Table 8. Band gap of some solids
Material	$E_g$ (eV)
copper(I) chromite	3.2
lanthanum dititanate (La2Ti2O7)	3.8
CsHf0.5W1.5O6	3.5
lutetium aluminium garnet (Lu3Al5O12)	7.0